The band gap is 0 eV for Ce2Ni3Si5, 0 eV for CePdAl3, 0 eV for CeNi5, 0 eV for CeAu2Si2, 0 eV for CeCoGe3 and 0.75 eV for CeCd3P3.